Another example is Ca2CuO3, with an energy gap of approximately 1.7 eV. Eg(Ag2Mo3Te3O16) = 2.85 eV.